- Sn4Pd (Ccce, powder, (Ccca setting, 295 K): Longer in-layer lattice constant a (Ccca setting with b the stacking axis) under a hydrostatic pressure of 44.5 GPa, not biaxial strain; it shrinks from 6.410 Å at 0.5 GPa: value (measured) 5.871 A
- NiO (Fm-3m, film): In-plane Ni-O distance (+/-0.009 A) in a (001) NiO film biaxially compressed by an Ag(001) substrate (about -2.0% in-plane strain against the bulk distance of about 2.09 A, positive is tensile); the out-of-plane distance in the same film is 2.12 A: value (measured) 2.046 A
- NpSeO (P4/nmm): Longer of the two Np-S bond lengths when all the Se of NpOSe is replaced by S (the isostructural end member NpOS, not a dilute dopant); the longer Np-Se bond in unsubstituted NpOSe is 3.077 A, so S shortens the bond: value (measured) 2.9067 A
- K2PdBr4 (P4/mmm): Mean Pd–halogen bond length over the shared Br/Cl site in K2PdBr2.24Cl1.76 (44% of Br replaced by Cl): value (measured) 2.3934 A
- BaO2 (I4/mmm, powder, 300 K): Peroxide O-O bond length in the high-pressure Cmmm phase of BaO2 at 49.4 GPa and room temperature (against 1.445 Å in the I4/mmm phase at 6.8 GPa): value (measured) 1.418 A
- SrTiO3 (Pm-3m, powder): Co-Sr second-shell distance around Co3+ substituting for Ti in SrTiO3 with 3% Co (SrTi0.97Co0.03O3), at 300 K; an absolute distance, not a change: value (measured) 3.354 A
- Sr3Ti2O7 (I4/mmm, powder): Site-averaged equatorial (in-plane) (Ti,Fe)-O bond length with one Ti in 4 replaced by Fe; 1.949 A in undoped Sr3Ti2O7: value (measured) 1.95 A
- TiO2 (Pnma, (Pnma setting): Lattice constant a (Pnma setting) of cotunnite-type TiO2 compressed to 42 GPa; the value at that pressure, not a change: value (measured) 5.1097 A
- SbSI (Pnma): (200) interplanar spacing (half the 8.5 A axis, across the chains) of SbSI with a quarter of its S (not I) replaced by Se, up from 4.259 A in undoped SbSI: value (measured) 4.279 A
- AlPd (Pm-3m, polycrystal, 30 K): Mn-Pd second-neighbour distance at 30 K (±0.019 Å) around Mn on the Pd site of B2 AlPd, with nominally half of the Pd replaced by Mn (Al2MnPd): value (measured) 3.022 A
- Fe3Sn2 (R-3m, 295 K): Lattice constant a (hexagonal axes) of R-3m Fe3Sn2 under a hydrostatic pressure of 1 GPa at room temperature: value (measured) 5.3194 A
- Hf(MnSn)6 (P6/mmm, powder, 300 K): Lattice constant a (the value itself, not a change) at 300 K in the collinear antiferromagnetic state, with Mn planes stacked + + - - along c: value (measured) 5.449 A
- ScN (Fm-3m, film): Average out-of-plane lattice constant (along [001], per rock-salt cell) of an epitaxial (001) HfN/ScN superlattice with equal layers, 6 nm HfN and 6 nm ScN (about 26 metal planes each). A pure HfN film in the same work also has 4.53 A: value (measured) 4.53 A
- LaB6 (Pm-3m, 300 K): Cubic lattice constant under 17.4 GPa of pressure, down from 4.1581 A at ambient pressure: value (measured) 4.0446 A
- Ca1.5Sr0.5RuO4 (I41/acd, surface, (001) face, layered perovskite, tetragonal, rotated octahedra, 300 K): inward vertical displacement of top Ca/Sr layer relative to bulk: value (measured) 0.13 A
- NbS2 (R3m): In-plane lattice constant a of NbS2 in the trigonal prismatic 2H form (P6_3/mmc) instead of 3R (R3m); the value itself, not a difference: value (measured) 3.33 A